| Material | Gap (eV) |
|---|---|
| In2FeS3.6Se0.4 | 1.33 |
| Sr3Fe2Cl2O5 | 2.2 |
| Fe0.17ZrSe2 | 0.43 |
| ferric titanate (Fe2TiO5) | 2.2 |
| iron diphosphide | 0.37 |
| FeSi4P4 | 1.18 |
| cesium sodium iron chloride | 2.07 |
| diiron arsenide (Fe2As) | 0 |
| Al2(FeSi)3 | 0.18 |
| PbFe0.5Nb0.5O3 | 2.67 |